Sr2TiO3F2 has a 3.36 eV bandgap.

The valence and conduction bands of Na3Sn2ClF6 are separated by about 3.88 eV.